Cu2GeS1.2Se1.8
Energy gap: 1.26 eV

SrTmCuS3
Energy gap: 2.57 eV

copper germanium sulphide (Cu2GeS3)
Energy gap: 1.59 eV

CuIn5S8
Energy gap: 1.3 eV

Cu1.97Zn0.98Ge0.09Si0.93Se4
Energy gap: 2.04 eV

Cu3AsSe4 (I-42m)
Energy gap: 0.88 eV

RbCuZrSe3
Energy gap: 0.95 eV

Eu2CuO4
Energy gap: 1.7 eV

Cu2PbGeS4
Energy gap: 1.55 eV

copper cobaltite
Energy gap: 1.38 eV